Reported measurements

As measured, La2AlNi9 (P6/mmm, 0 K) is found to have a bulk modulus of 131.2 GPa.

As measured, Tm2Ir2O7 (Fd-3m, powder, pyrochlore, 300 K) is found to have a bulk modulus of 206.2 GPa.

NbAs (I41md, powder, tetragonal, 300 K) was studied experimentally, and its bulk modulus equals 179.6 GPa.

Gd1.5Ce0.5Ti2O7 (Fd-3m, pyrochlore, 300 K) was studied experimentally, and its bulk modulus equals 185 GPa.

CuInTe2 (I-42d, at room temperature) was studied experimentally, and its bulk modulus equals 45 GPa.

As measured, Cd (P63/mmc) is found to have a bulk modulus of 46 GPa.

As measured, RbF (Fm-3m) is found to have a bulk modulus of 28 GPa.

As measured, ZnFe2O4 (Fd-3m, powder, normal spinel) is found to have a bulk modulus of 166 GPa.